Sr2TiO3F2 is a wide-gap material whose band gap is 3.36 eV.

The accepted value for the band gap of NaV2O5 is about 0.9 eV.

YPO4's band gap is 8.1 eV.

The valence and conduction bands of Zn2InGaO5 are separated by 3.23 eV.

Li2RuO3 is characterized by a band gap of around 0.11 eV.

Ti0.95Zr0.05O2 (E_g = 2.81 eV) is a semiconductor.